NiNb₂O₆ is a semiconductor whose band gap is approximately 2.2 eV.

What is the band gap of NbNi₂Ga? It has none, as it is a metal.

The band gap of GaNb₄Se₈ (0.12 eV) is narrower than that of Lu₃NbO₇ (3.8 eV).

Nb₃Be₂ is a metal (E_g = 0 eV).

YbNbO₄ has a band gap of approximately 4.9 eV.

NbCu₃Se₄ is known to have a band gap of around 2.14 eV.

NbO₂ (E_g = 0.88 eV) is a semiconductor.

The band gap of Nb0.6Ir0.4 is 0 eV, as it is metallic.

The conduction band of BaNb₂P₂O₁₁ lies 3.55 eV above its valence band.